CdHg(SeCN)4 (I-4) by measurement -> unit cell c = 4.511 Å
Li0.96Mn0.03Na0.01Nb0.82Ta2.18O8 (P21/c, 293 K) by measurement -> unit cell c = 15.245 Å
Rb3(Cu4Se3)2 (C2/m) by measurement -> unit cell a = 18.458 Å, b = 4.01 Å, c = 10.212 Å
Co (Fm-3m) by measurement -> unit cell a = 3.537 Å